| Crystal | Band gap (eV) |
|---|---|
| Sr₃GeOSe₄ | 3.52 |
| Zn0.9Ge0.9Ga0.2N2 | 3.05 |
| Ba₃Ir₄Ge₁₆ | 0 |
| UFe₂Ge₂ | 0 |
| Sr₃GeOS₄ | 4.1 |
| Li0.95Zn0.05Ge1.95Ga0.05N3 | 3.81 |
| Cu2CdGeS3.2Se0.8 | 1.88 |
| Co₂MnGe | 0 |
| Li₂CdGeS₄ | 3.15 |
| Sr₂ZnGe₂O₇ | 4.31 |